Band gap
- Li0.5Zn0.5Ge1.5Ga0.5N3: 3.27 eV
- thorium nitride fluoride (ThNF): 3.0 eV
- lutetium(III) nitride (LuN): 1.6 eV
- Zn3WN4: 4.0 eV